Triniobium octabromide (Nb3Br8)'s forbidden gap is 0.37 eV.

Potassium triniobate's forbidden gap is 3.7 eV.

Niobium nitride (NbN) has a forbidden gap of 0 eV. It is a metal.

Another example is Rb7NbAs4, with a forbidden gap of around 1.8 eV.